Table 2. Gap of some solids
Material	E_g (eV)
HfGeTe₄	0.6
CuBaSiTe₃	1.65
CuTeI	1.4
PbTe0.6Se0.35S0.05	0.31